UAlRh is a metal ($E_g$ = 0 eV). The conduction band of UFe4P12 lies 0.05 eV above its valence band. UCu5 is a metal, with no bandgap. For UO3, $E_g$ = 2.3 eV. UPt is a metallic conductor, and has no bandgap. UPd2In has a bandgap of 0 eV. It is a metal. UBe13 is metallic, so its bandgap is 0 eV. UPt4Ge12 is a metallic conductor, and has no bandgap. Cs2UCl6 possesses a bandgap of 3.17 eV. For UPt4Ir, the bandgap is zero.